TlInSe2 has a 1.21 eV band gap.

Another example is AgTlTe2, with a band gap of approximately 0.6 eV.

TlBiP2S6 is characterized by a band gap of around 1.81 eV.

It takes about 2.38 eV to lift an electron across the band gap of TlInGe2Se6.